| Crystal | $E_g$ (eV) |
|---|---|
| HoB₆ | 0 |
| FeB₄ | 0 |
| YSeBO₂ | 3.45 |
| Bi(BO₂)₃ | 4.55 |